Consider Ba3In2O5Cu2S0.5Se1.5, which has a band gap of 1.44 eV. Consider CaS, which has a band gap of about 4.4 eV.